By experiment, one obtains for GdN (Fm-3m, film, 80 nm, optical absorption, 300 K) a smallest direct gap of 1.5 eV.
Measurements on ScN (Fm-3m, film, optical absorption) yield a smallest direct gap of 2.1 eV.
Measurements on KTaO3 (Pm-3m, spectroscopic ellipsometry) yield a smallest direct gap of 4.3 eV.
Measurements on Ge0.46Sn0.54S (Pnma, nanostructure, diffuse reflectance) yield a smallest direct gap of 1.3 eV.